IrSi3As3
Band gap: 1.2 eV

GaP0.8As0.2
Band gap: 2.2 eV

CaAs3
Band gap: 0.17 eV

GaAs0.4P0.6
Band gap: 2.1 eV